Al2Ag2Bi2S3Cl8
Band gap: 2.2 eV

LiInS2
Band gap: 3.57 eV

Ba8Sn4S15
Band gap: 2.31 eV

TlS2
Band gap: 1.4 eV

NaInS2
Band gap: 2.3 eV

CsInSnS4
Band gap: 2.92 eV